Reported measurements

In the laboratory, SrTaO3 (Pm-3m, film, in the basal plane) shows a unit cell of a = 4.02 Å.
According to lab measurements, Pd0.75Fe0.25 (Fm-3m, nanostructure) has a unit cell of a = 3.854 Å.
According to lab measurements, Mn5Si0.9P0.1B2 (I4/mcm, 295 K) has a unit cell of a = 5.603 Å, c = 10.445 Å.
According to lab measurements, ZrMnP (Pnma) has a unit cell of a = 6.45 Å, b = 3.64 Å.
According to lab measurements, ZnNi (Pm-3m) has a unit cell of a = 2.908 Å, 12.30 Å³ per atom.
According to lab measurements, CoH12C4O9 (C2/c, 298 K) has a unit cell of 8.93 Å³ per atom.
According to lab measurements, CaYMn2O6 (Pnma) has a unit cell of a = 5.464 Å, b = 7.442 Å, c = 5.303 Å.
In the laboratory, YTe (Fm-3m) shows a unit cell of a = 6.114 Å, 28.57 Å³ per atom.
In the laboratory, KBaPO4 (Pnma) shows a unit cell of a = 7.709 Å, b = 5.663 Å, c = 9.972 Å, 15.55 Å³ per atom.
In the laboratory, PrRhIn2 (Cmcm, polycrystal) shows a unit cell of b = 10.131 Å.
In the laboratory, ZrCo2 (Fd-3m) shows a unit cell of a = 6.933 Å, 13.89 Å³ per atom.
According to lab measurements, Th2Fe17C0.6 (R-3m) has a unit cell of a = 8.637 Å, c = 12.495 Å.